Laboratory data

composition, source, unit cell
"Ba6Dy2Ti4O17 (P63/mmc, powder, 12-layer hexagonal perovskite, 300 K)", experimental, a = 5.952 Å
Cu2GeS0.6Se2.4 (Imm2), experimental, "a = 11.729 Å, b = 3.925 Å, c = 5.428 Å"